| Crystal | Eg (eV) |
|---|---|
| Ge8Sb2Te11 | 0.58 |
| Sr3GeOSe4 | 3.52 |
| GeHfIr | 0 |
| Tl2GeS3 | 2.3 |